LaAl₂Ge₂ is a metallic conductor, and has no band gap.

YNiGe₃ is a metal ($E_g$ = 0 eV).

Cd₁₂Ge₁₇B₈O₅₈ is a wide-gap material whose band gap is 4.27 eV.

For LuGe₂, the band gap is zero.